SrZnGeS4 possesses a gap of 3.63 eV. Another example is SrMnGe2O6, with a gap of around 3.39 eV.